For InCuSeS, E_g = 1.2 eV.

YBa2Cu3O6 is a semiconductor. Its band gap is about 1.7 eV.

Sr2InO3CuS is a semiconductor with a band gap of 2.29 eV.

CuRhO2 possesses a band gap of around 1.9 eV.

CuPS3's band gap is 2.2 eV.

How wide is the band gap in KMnCuTe2? It's 0.95 eV.

How wide is the band gap in Li3CuO3? It's about 0.88 eV.

The conduction band of CsHfCuSe3 lies approximately 1.2 eV above its valence band.

Take the band gap of EuCu2SnSe4 to be about 1.55 eV.

For Cu3Pt, the band gap is zero.